Experiments find that SnO (P4/nmm, film, spectroscopic ellipsometry) has a smallest direct gap of 2.7 eV. Experiment gives BN (P63/mmc, film, hexagonal (h-BN), photocurrent excitation spectroscopy, 300 K) a smallest direct gap of 6.45 eV. Experiments find that BiSBr (Pnma, film, photothermal deflection spectroscopy) has a smallest direct gap of 2.03 eV. Experiment gives NaNbO3 (Pbcm, spectroscopic ellipsometry, 295 K) a smallest direct gap of 4.45 eV. Experiment gives Al0.52In0.48P (F-43m, disordered alloy, photocurrent spectroscopy, 300 K) a smallest direct gap of 2.6 eV. Experiments find that Sn0.911In0.089S (Pnma, film, optical absorption) has a smallest direct gap of 1.13 eV. Experiments find that SrSi2 (P4132, polycrystal, interband onset in infrared optical conductivity) has a smallest direct gap of 0.04 eV. Experiment gives CuSbS2 (Pnma, powder, diffuse reflectance) a smallest direct gap of 1.45 eV. Experiments find that Mo0.999Nb0.001S2 (P63/mmc, nanostructure, absorption: A exciton peak plus a literature binding energy of 0.042 eV) has a smallest direct gap of 1.89 eV. Experiments find that GaS (P63/mmc) has a smallest direct gap of 3.05 eV.